Laboratory data

| compound | elastic constant C15 [GPa], experimental |
|---|---|
| CaFe(SiO3)2 (C2/c, 293 K) | 12 |